The band gap is 1.81 eV for Bi4ClI3O4, 0.3 eV for Bi2Te2Se, 1.5 eV for BiSeBr and 1.59 eV for C24H66N6O3Bi3I17.